Sn2SbS2I3 exhibits a band gap of about 1.5 eV. Pt2SnU2 is metallic, so its band gap is 0 eV. The band gap of K2Cu2Sn2Se6 (1.04 eV) is narrower than that of MgSrSnSe4 (1.8 eV). The valence and conduction bands of CsSnBr0.99Cl2.01 are separated by approximately 2.42 eV. Consider Rb2SnBr5.5I0.5, which has a band gap of about 2.29 eV.